Take the energy gap of BaZrN2 to be 1.97 eV.

For Ba3FeS4Cl, E_g = 1.65 eV.

The valence and conduction bands of Ba2FeBiS5 are separated by about 1.28 eV.

With an energy gap of 5.64 eV, Ba3Lu4O9 is an insulator.